Energy gap
- Zn0.92Cd0.08Se: 2.61 eV
- ZnGeN₂: 3.3 eV